Values from experiment

compound, source, unit cell
NdInCu2 (Fm-3m), measured, "a = 6.74 Å, 19.1 Å³ per atom"
PuRu2 (Fd-3m), measured, a = 7.48 Å
MgAl2As2H18O18 (P-1), measured, 8.8 Å³ per atom
"La4FeSb2S10 (Pbcm, 293 K)", measured, "a = 15.07 Å, b = 7.59 Å, c = 13.34 Å, 22.4 Å³ per atom"
"SnI4O12 (P-1, 296 K)", measured, 15.7 Å³ per atom
LaAgZnAs2 (P-3m1), measured, "a = 4.32 Å, c = 6.99 Å"
"C8H8Br2N2O3 (Cc, 173 K)", measured, 11.4 Å³ per atom
KMnH2OF4 (C2/c), measured, 11.8 Å³ per atom
U2Si3Ni (P6/mmm), measured, "a = 3.98 Å, c = 3.95 Å"
"LaAgSiS4 (Ama2, 279 K)", measured, a = 9.91 Å
BiClF8 (P-1), measured, 15.4 Å³ per atom
"Sr2ZnGe2S6O (P-421m, 296 K)", measured, a = 9.43 Å